Some typical values of the band-gap energy are 1.32 eV for Pb5Sb4S11, 0 eV for InPb, 2.14 eV for Pb3O4, 2.26 eV for Pb3.0SBr1.2I2.8, 4.9 eV for Zn3Pb3TeP2O14 and 3.38 eV for Cs4PbI6.